Experimental results

When Er (P63/mmc) is measured, the Néel temperature is 84 K.

Researchers measured PrCoAl4 (Pmma, of the Pr moments, from the heat capacity, on a single crystal, for Pr) and found that its Néel temperature is 17 K.

Researchers measured UGa3 (Pm-3m, from the electrical resistivity, on a single crystal) and found that its Néel temperature is 67 K.

When MnAsRh (P-62m, of the Mn moments, by magnetisation and neutron diffraction, for Mn) is measured, the Néel temperature is 238 K.

When YbB2 (P6/mmm, by susceptibility, heat capacity and resistance, on sintered polycrystals) is measured, the Néel temperature is 5.6 K.

When Eu2Si5Pt3 (Ibam, by magnetic susceptibility, on randomly oriented single crystals) is measured, the Néel temperature is 19 K.

When Cu2As2O7 (C2/c, roughly, from the magnetic susceptibility, on a single crystal) is measured, the Néel temperature is 10 K.

Researchers measured Cu2Ge2Tb (I4/mmm, by magnetic susceptibility, on a single crystal) and found that its Néel temperature is 12.3 K.